Reported measurements

When GaCl3 (C2/m) is measured, the melting point is 351.1 K. When TiPbO3 (Pm-3m) is measured, the melting point is 1558 K. When PbI2 (P-3m1, powder) is measured, the melting point is 687 K. Researchers measured CaTiO3 (Pm-3m) and found that its melting point is 2248 K. Researchers measured Hg (R-3m) and found that its melting point is 234 K. When AgI (Im-3m) is measured, the melting point is 828 K. Researchers measured GaS (P63/mmc) and found that its melting point is 1238 K. Researchers measured KSCN (I4/mcm) and found that its melting point is 448 K.